Take the energy gap of Cu0.8Ag0.2In5S8 to be approximately 1.34 eV. BiAgOS possesses an energy gap of about 1.5 eV.